LaPd2Si2 is a metal, with no band gap.

For PdPAs, the band gap is about 0.45 eV.

Pb2Pd is metallic, so its band gap is 0 eV.

What is the band gap of PdCoO2? It has none, as it is a metal.

AsPd5 is a metal, with no band gap.

The band gap in PbGeS3 amounts to approximately 2.57 eV.

The band gap of KPbBiSe3 is 0.58 eV.

The band gap in Pb0.8Sn0.2Te amounts to 0.2 eV.

With a band gap of around 1.8 eV, Pb5S2I6 is a semiconductor.

What is the band gap of Pb3Na? It has none, as it is a metal.